Cu0.88Ga0.815Ge0.17S2
Forbidden gap: 2.15 eV

CuGaSSe
Forbidden gap: 2.08 eV

Zn0.51Ga0.49N0.49O0.51
Forbidden gap: 2.65 eV

LiGaSiS4
Forbidden gap: 4.11 eV

GaCuO2 (Pna21)
Forbidden gap: 1.47 eV

LiGaO2
Forbidden gap: 5.6 eV

Na2Ga2SiS6
Forbidden gap: 3.93 eV

GaV4Se8
Forbidden gap: 0.17 eV

Zn0.9Ge0.9Ga0.2N2
Forbidden gap: 3.05 eV

Al0.8Ga0.2Sb
Forbidden gap: 1.49 eV